B4Rh4Sm
Band gap: 0 eV

Cd12Ge17B8O58
Band gap: 4.27 eV

calcium hexaboride (CaB6)
Band gap: 1.0 eV

boron subphosphide (B6P)
Band gap: 3.3 eV

NbRuB
Band gap: 0 eV

B4.3C
Band gap: 2.09 eV